Band gap
- BaHf0.057Zr0.943S3: 1.87 eV
- HfS1.66Se0.34: 1.73 eV
- HfS1.36Se0.64: 1.66 eV
- Hf3N4: 1.8 eV
- HfOs2: 0 eV
- BaHf0.365Zr0.635S3: 1.89 eV
- Hf2InC: 0 eV
- Hf3Ge2: 0 eV
- BaHgSe2: 1.56 eV
- HgMg2: 0 eV